{"formula": "Ti (P63/mmc, 1152 K): Specific enthalpy of the hcp (alpha) to bcc (beta) transformation of Ti, H(bcc) minus H(hcp), evaluated at 1152 K; positive means heat is absorbed on going to bcc (uncertainty 6%)", "source": "lab-measured", "value [kJ/kg]": 89.9}
{"formula": "Ti (Im-3m, 1152 K): Enthalpy of the hcp (alpha) to bcc (beta) transformation of Ti at the transition temperature, 1152 K: H(bcc) minus H(hcp), positive when bcc lies higher (uncertainty 6%)", "source": "lab-measured", "value [kJ/kg]": 89.9}